Experimental results

| formula | thermal conductivity [W/(m K)], experimental |
|---|---|
| AgSbTe2 (Fm-3m, 300 K) | 0.7 |
| CuInTe2 (I-42d, polycrystal, 300 K) | 5.5 |
| YPO4 (I41/amd, polycrystal, 98% dense, 293 K) | 12.02 |
| SnTe0.1Se0.9 (Pnma, subtracted, 295 K) | 0.74 |
| BaTiO3 (P4mm, in the basal plane, 300 K) | 5 |
| Cd0.1Zn0.9Te (F-43m, 295 K) | 4.771 |
| In0.12Ga0.88N (P63mc, 120 nm, along c, 295 K) | 7.7 |